PbFe0.5Nb0.5O3
Band gap: 2.67 eV

Nb3Te
Band gap: 0 eV

niobium disilicide (NbSi2)
Band gap: 0 eV

magnesium metaniobate (MgNb2O6)
Band gap: 4.2 eV